The band gap is 0.7 eV for Hg5In2Te8 and 1.16 eV for CuInS1.2Se0.8.